Band-gap energy
- Gd₂SnSe₅: 1.7 eV
- Pd₂SnTm: 0 eV
- HgEuSnS₄: 2.14 eV
- U₃Au₃Sn₄: 0 eV
- SnSe0.67S0.3I0.03: 0.97 eV
- Cs₂SnI₂Cl₂: 2.62 eV